Forbidden gap
- Ta2Al: 0 eV
- AlGe2: 0 eV
- V3Al: 0 eV
- uranium trialuminide: 0 eV